Table 7. Energy gap of some solids
Material	E_g (eV)
LaMo₆S₈	0
BaS	3.8
Ho₂S₃	2.58
Cu2Ga2.4ZnS5.6	2.3